Table 5. Band gap of some solids
Material	Eg (eV)
Li2MnSn3S8	1.28
Cu2HgSnSe4	0.17
Sr2SnSe3F2	2.24
SrCdSnSe4	1.54
Cs2Sn0.5Ti0.5Br6	1.82
Tl0.8In0.8Sn0.2Se2	1.79